Reported measurements

NaClO3 (P213, 284.55 K) by measurement -> linear thermal expansion coefficient 42.81 10⁻⁶/K
Fe2.92Ge1.02Te2 (P63/mmc, along c, 295 K) by measurement -> linear thermal expansion coefficient 23.2 10⁻⁶/K
InAs (F-43m, 300 K) by measurement -> linear thermal expansion coefficient 4.7 10⁻⁶/K
RbTiOPO4 (Pna21, along c, 305 K) by measurement -> linear thermal expansion coefficient -4.16 10⁻⁶/K
InN (P63mc, in the basal plane, 300 K) by measurement -> linear thermal expansion coefficient 3.83 10⁻⁶/K
BaTiS3 (P63cm, 255 to 325 K) by measurement -> linear thermal expansion coefficient 22.9 10⁻⁶/K
SrLiAlF6 (P-31c, along c, 295 K) by measurement -> linear thermal expansion coefficient -10 10⁻⁶/K
Nb2O5 (P2/m, powder, along c, 295 to 1273 K) by measurement -> linear thermal expansion coefficient 5.87 10⁻⁶/K
Al4SiC4 (P63mc, polycrystal, 295 to 1473 K) by measurement -> linear thermal expansion coefficient 7.16 10⁻⁶/K
Ni3Sn4 (C2/m, polycrystal, 293 K) by measurement -> linear thermal expansion coefficient 13.7 10⁻⁶/K
Na0.99Fe0.5Ni0.5O2 (R-3m, in the basal plane, 300 K) by measurement -> linear thermal expansion coefficient 10.1 10⁻⁶/K
Er (P63/mmc, along c, 295 K) by measurement -> linear thermal expansion coefficient 20.9 10⁻⁶/K